The band gap is 3.79 eV for thorium nitride chloride (ThNCl) and 4.83 eV for RbPb2Cl5.